HfS0.8Se1.2
Band gap: 1.54 eV

Li2ZnSiS4
Band gap: 3.9 eV

MgMo6S8
Band gap: 0 eV

Ga2S3
Band gap: 2.84 eV